Eg(BiMn₂O₅) = 1.2 eV. For Ni₃Mn, the bandgap is zero. How wide is the bandgap in MnPSe₃? It's about 2.27 eV. It takes 1.43 eV to lift an electron across the bandgap of AgMnO₂.